The energy gap of ZnAl2S4 is 3.42 eV.

The energy gap of FeZnMo3O8 is 1.2 eV.

ZnAg is metallic, so its energy gap is 0 eV.

What is the energy gap of Ba1.25Sr0.75ZnWO6? It is 3.34 eV.

E_g(Li0.8Zn0.2Ge1.8Ga0.2N3) = 3.54 eV.

YZnAsO is a semiconductor with an energy gap of approximately 1.9 eV.

Sr(ZnSb)2 is a narrow-gap material whose energy gap is approximately 0.27 eV.

Eu2ZnGe2S6O has an energy gap of 2.35 eV.

UCo2Zn20 is a metal, with no energy gap.

Ag0.25Zn0.75 is a metal, with no energy gap.